Some typical values of the energy gap are 2.16 eV for Rb₂Sn₂S₈, 3.8 eV for Rb₂LiVO₄, 0 eV for Bi₂Rb and 2.35 eV for Rb₆Ta₄S₂₅.